Energy gap
- UPd2Ga: 0 eV
- CePd5Al2: 0 eV
- PdSbSe: 0 eV
- YbPdCu4: 0 eV
- BiPd: 0 eV
- Al2NpPd5: 0 eV
- PdPAs: 0.45 eV
- LaPd2Sb2: 0 eV
- As3Pd5: 0 eV
- Pd2YSn: 0 eV